Experimental results

Experiments find that Fe2O3 (R-3c, nanostructure, UV-visible spectroscopy) has a band gap of 2.25 eV.
Experiment gives AgZnPS4 (Pna21, powder, optical gap) a band gap of 2.76 eV.
Experiments find that InGa4N5 (P63mc, 45 nm, band-edge photoluminescence peak) has a band gap of 2.66 eV.
Experiment gives TaNO (P21/c, powder, optical) a band gap of 2.37 eV.
Experiments find that Zn2PN3 (Cmc21, powder, diffuse reflectance) has a band gap of 3.7 eV.
Experiments find that ZnS (P63mc) has a band gap of 3.77 eV.
Experiment gives Ag0.5Ga0.5Ge0.5Se2 (I-42d, optical absorption) a band gap of 1.85 eV.
Experiment gives HgGa2Se4 (I-4) a band gap of 1.95 eV.